Rb6Ta4S25
Gap: 2.35 eV

Ta2PdSe6
Gap: 0 eV